Table 6. Forbidden gap of some solids
Material	E_g (eV)
KSb	0.9
KC₃	0
K₆CdTe₄	2.51
KCdCO₃F	5.11
KHgSb	0.2
KIO₃	4.02